Pb2WO5 (C2/m) is a wide-gap material. Its band gap is approximately 3.9 eV. W5Si3 is metallic, so its band gap is 0 eV.